Reported measurements

compound & method & unit cell \\
\hline
Zn2SeCl2O3 (P21/c, 123 K) & experiment & 18.55 Å³ per atom \\
PH6C3N2O4 (C2/c, 298 K) & experiment & 9.66 Å³ per atom \\